For SrCo₂Al₉, the forbidden gap is zero.

For FeCo, the forbidden gap is zero.